Band gap
- Sn4As3: 0 eV
- Mn3As2H26S8N10: 2.46 eV
- AgAsS2: 2.08 eV
- V3As: 0 eV
- GaAs0.5Sb0.5: 0.81 eV
- Ga0.5In0.5As: 0.72 eV
- LaFe2As2: 0 eV
- AsPd2: 0 eV
- GeAs: 0.8 eV
- GaP0.2As0.8: 1.65 eV